E_g(BaCu3GaS4) = 2.2 eV. For BaSrTa2(NO2)2, E_g = 1.95 eV. BaTi2O5 has a band gap of approximately 3.4 eV. With a band gap of 0.16 eV, BaFe2S3 is a narrow-gap material.